Cd0.277Hg0.723Te ($E_g$ = 0.2 eV) is a narrow-gap material. It takes approximately 1.8 eV to lift an electron across the band gap of YbTe. CuSeTe is a metal, with no band gap. The band gap of Sr2Ni0.8Zn0.2TeO6 is 3.76 eV. The valence and conduction bands of Zn2Te3O8 are separated by 3.75 eV. The band gap in La2Te3 amounts to about 1.4 eV. The band gap in PbBi2Te4 amounts to 0.2 eV. What is the band gap of CsCdTmTe3? It is approximately 2.01 eV. Take the band gap of Tl4PbTe3 to be around 0.19 eV. What is the band gap of Cu0.55Ag0.4InTe2? It is 0.89 eV.